InPS4
Band gap: 3.44 eV

PRuTi
Band gap: 0 eV